composition & method & unit cell \\
\hline
TlHg5Cl11 (C2/m) & experiment & 27.7 Å³ per atom \\
ThS2 (Pnma) & experiment & a = 7.26 Å, b = 4.27 Å, c = 8.62 Å, 22.3 Å³ per atom \\
Al2O3 (R-3c, powder, corundum) & experiment & a = 4.76 Å, c = 12.99 Å \\
Sr2CoO2Cu2Te2 (I4/mmm, powder, 298 K) & experiment & a = 4.15 Å, c = 19.55 Å \\
FeNiSb6 (Im-3) & experiment & a = 9.09 Å \\
Ag5GeO4 (P21/c) & experiment & 14.6 Å³ per atom \\
C17H16N2O (P1, 293 K) & experiment & 9.4 Å³ per atom \\
Ca2AlNbO6 (P21/c, powder, 295 K) & experiment & a = 5.38 Å, b = 5.42 Å \\